The valence and conduction bands of CoP3 are separated by around 0.43 eV. MnP has a band gap of 0 eV. It is a metal. With a band gap of around 2.43 eV, LiMgP is a semiconductor. Another example is ScP, with a band gap of around 1.1 eV. Going from CsAgPSe3 to AgZnPS4, the band gap rises from 2.55 eV to 2.76 eV.